The bandgap is 2.68 eV for TlBr and 1.88 eV for Rb2CuCl2Br2.